Cu2PbSiS4
Band-gap energy: 1.69 eV

Pb5Sb8S17
Band-gap energy: 1.5 eV

TlPb2Br0.5I4.5
Band-gap energy: 2.39 eV

Cs4PbI6
Band-gap energy: 3.38 eV

SnPbO3
Band-gap energy: 2.8 eV

PbHg3Ti4O12
Band-gap energy: 2.12 eV

CsPbBr0.3Cl2.7
Band-gap energy: 2.86 eV

RbPb2Br5
Band-gap energy: 3.51 eV

PbSe
Band-gap energy: 0.27 eV

Pb2WO5 (C2/m)
Band-gap energy: 3.9 eV